Gd₃Sc₂Ga₃O₁₂'s band gap is around 6.4 eV.

Gadolinium monotelluride has no band gap: it is a metal.

Gadolinium sesquichloride has a 0.85 eV band gap.

Consider Gd₃WO₆Cl₃, which has a band gap of 3.65 eV.

With a band gap of 1.8 eV, GdFe₂BiO₆ is a semiconductor.

The accepted value for the band gap of Gd₂TiZnO₆ is approximately 3.8 eV.